Measured properties

formula, source, heat capacity [J/(mol K)]
"SrCO3 (Pnma, 298.15 K)", measured, 81.4
"Mn2O3 (Ia-3, at 298.15 K)", measured, 101.8
"TiAl3 (I4/mmm, powder, 298.15 K)", measured, 90.48
"Fe2.92Ge1.02Te2 (P63/mmc, hexagonal layered Fe3GeTe2 type, 295 K)", measured, 156
"Mn7SiO12 (I41/acd, powder, braunite, 298 K)", measured, 380.2
"SiC (F-43m, 298.15 K)", measured, 26.9
"Al2S3 (P61, 298.15 K)", measured, 105.1
"Cu (Fm-3m, 300 K)", measured, 24.45
"CaCl2 (Pnnm, 298.15 K)", measured, 72.9
"FeTe2 (Pnnm, 298.15 K)", measured, 73.65
"UO2Cl2 (Pnma, 298.15 K)", measured, 107.9
"MnO2 (P42/mnm, 298.15 K)", measured, 54.78